CeORuP is a metallic conductor, and has no band gap.

Sr₄Sc₂O₆Ni₂P₂ has no band gap: it is a metal.

It takes 5.6 eV to lift an electron across the band gap of In(PO₃)₃.

KCa₂Nb₃O₁₀ is characterized by a band gap of 3.5 eV.